Measured properties

formula, source, unit cell
"NbTe2 (P-3m1, nanostructure)", measured, a = 3.66 Å
KRh2P2 (I4/mmm), measured, c = 12.986 Å
"LiNbO3 (R3c, 293 K)", measured, "a = 5.152 Å, c = 13.869 Å, 10.63 Å³ per atom"
HoCdCu4 (F-43m), measured, "a = 7.231 Å, 15.75 Å³ per atom"
C30H16NiO6S20 (P21/c), measured, "a = 9.37 Å, b = 7.441 Å, c = 28.278 Å"
"CaPrCrO4 (Cmce, 200 K)", measured, c = 5.4 Å
ZnO (P63mc), measured, "a = 3.351 Å, c = 5.226 Å, 12.71 Å³ per atom"
K2Cr3O10 (P21/c), measured, 15.84 Å³ per atom
Sr2TiZrO6 (I4/mcm), measured, "a = 5.671 Å, c = 8.023 Å"
"SnH12PtN4Cl6 (Cmce, 295 K)", measured, "a = 11.701 Å, b = 11.067 Å, c = 10.55 Å, 14.23 Å³ per atom"
Ge0.4Sn0.6Sb4Te7 (P-3m1), measured, "a = 4.287 Å, c = 23.9 Å"
"Rb2Li2GeO4 (P-1, powder)", measured, a = 5.606 Å
ScPo (P63/mmc), measured, "a = 4.206 Å, c = 6.92 Å, 26.50 Å³ per atom"
"Ca0.6Eu0.4ZrO3 (Pnma, 300 K)", measured, "a = 5.79 Å, b = 8.118 Å, c = 5.692 Å"
Na2PdCl4 (P4/ncc), measured, "a = 9.584 Å, c = 7.486 Å, 24.56 Å³ per atom"
"TbMg2Cu9 (P63/mmc, hexagonal, ordered CeNi3-derived, 300 K)", measured, "a = 5.005 Å, c = 16.207 Å"
LiMnO2 (Pmmn), measured, "a = 2.808 Å, b = 4.574 Å, c = 5.752 Å, 9.23 Å³ per atom"
"Al2Fe3Si3O12 (Ia-3d, 100 K)", measured, "a = 11.512 Å, 9.54 Å³ per atom"
BaMo4P2O16 (I-42m), measured, "a = 7.475 Å, c = 11.156 Å, 13.55 Å³ per atom"
Rb4P3Pd3S12 (Pm-3n), measured, "a = 12.004 Å, 39.31 Å³ per atom"
"C6H4Br5Mo2S4 (R-3, 100 K)", measured, "a = 16.809 Å, c = 14.753 Å, 19.10 Å³ per atom"
"CsPr2CuSe4 (Cmcm, 293 K)", measured, b = 14.823 Å
Al0.38Ga0.62N (P63mc), measured, "a = 3.161 Å, c = 5.105 Å"
"BiH7C4SCl2O2 (P21/c, 143 K)", measured, 13.29 Å³ per atom
La3Ge3Br2 (C2/m), measured, 27.17 Å³ per atom
NdCu1.06As2 (P4/nmm), measured, "a = 3.979 Å, c = 10.016 Å"
"KRbGa2H4 (Cmcm, 298 K)", measured, "a = 5.588 Å, b = 12.23 Å, c = 4.555 Å"
Cr5B3 (I4/mcm), measured, "a = 5.46 Å, c = 10.64 Å, 9.91 Å³ per atom"
Sn2SbSe2I3 (Cmcm), measured, b = 14.085 Å
"PrYbO3 (Pnma, powder)", measured, "a = 5.995 Å, b = 8.368 Å, c = 5.776 Å"
"La2Ru5B4 (Fmmm, powder, Sr2Rh5B4-type orthorhombic)", measured, "a = 5.626 Å, b = 9.746 Å, c = 11.562 Å"
LiScSi2O6 (C2/c), measured, 11.02 Å³ per atom